Bi2Mo0.94W0.06O6 and Sr2Co(BO3)2 have forbidden gaps of 2.56 and 3.5 eV, respectively. How wide is the forbidden gap in Y2O3? It's 5.6 eV. Y2NiMnO6 possesses a forbidden gap of approximately 1.68 eV.